Values from experiment

- ZrB12 (Fm-3m, powder): unit cell (lab-measured) a = 7.412 Å
- C6H7ClN (P-1, 293 K): unit cell (lab-measured) 10.07 Å³ per atom
- LaSrGaO4 (I4/mmm, tetragonal K2NiF4 type, 300 K): unit cell (lab-measured) a = 3.84 Å
- V0.80Al0.20 (Im-3m): unit cell (lab-measured) a = 3.053 Å
- K2FeH12S2O14 (P21/c, 295 K): unit cell (lab-measured) 10.69 Å³ per atom
- C15H36AuN3Si2 (C2/c, 200 K): unit cell (lab-measured) 9.64 Å³ per atom
- VF5 (Pnma): unit cell (lab-measured) a = 7.53 Å, b = 5.4 Å, c = 16.72 Å, 14.16 Å³ per atom
- Zn0.975Na0.025O (P63mc, doped, wurtzite): unit cell (lab-measured) c = 5.21 Å
- Cs4Co3F10 (Cmce, 293 K): unit cell (lab-measured) a = 6.214 Å, b = 14.513 Å, c = 13.892 Å, 18.42 Å³ per atom
- C8HCsN4O2 (P-1, 295 K): unit cell (lab-measured) 14.87 Å³ per atom
- FeHgSb2H18C6S5N4 (P-1, 296 K): unit cell (lab-measured) 11.86 Å³ per atom
- BaSm2Te4 (Pnma, 153 K): unit cell (lab-measured) a = 13.688 Å, b = 4.515 Å, c = 16.343 Å
- WO3 (P-1): unit cell (lab-measured) 13.19 Å³ per atom
- Sr8Ga15.7Si10.0Ge20.3 (Pm-3n, type-I clathrate): unit cell (lab-measured) a = 10.638 Å
- Rb4SnO4 (P-1): unit cell (lab-measured) a = 6.773 Å, b = 6.776 Å, c = 10.122 Å
- NaZnBi (P4/nmm): unit cell (lab-measured) a = 4.511 Å, c = 7.597 Å